Bandgap
- SnS1.7Se0.3: 1.87 eV
- NaH3(SeO3)2: 4.95 eV